Some typical values of the band gap are 1.9 eV for CsSn0.66Ge0.34Br3 and 6.2 eV for cesium iodide (CsI).